USb2 has an energy gap of 0 eV. It is a metal. The conduction band of IrSb2 lies about 0.98 eV above its valence band.